PrPt3Si has no energy gap: it is a metal. CePt3Si has an energy gap of 0 eV. It is a metal. Consider cesium hexachloroplatinate(IV) (Cs2PtCl6), which has an energy gap of approximately 2.16 eV. What is the energy gap of UPt2Si2? It has none, as it is a metal. The energy gap of PtTh is 0 eV, as it is metallic. PtTe is a metallic conductor, and has no energy gap.